Measured properties

[measured] RuO2 (P42/mnm, nanostructure): Average oxidation state (positive) of Re substituting for 6% of the Ru in rutile RuO2, from Re L3-edge XANES of as-made nanoparticles; the Ru it replaces is nominally +4: value = 6.38 elementary charges